Consider Ba3GeS5, which has a forbidden gap of 3.0 eV. Ba2FeBiS5 is a semiconductor. Its forbidden gap is approximately 1.28 eV.